For Cs₂AgTlCl₆, Eg = 1.96 eV. Another example is Ag₂Ta₄O₁₁, with a band gap of around 3.9 eV.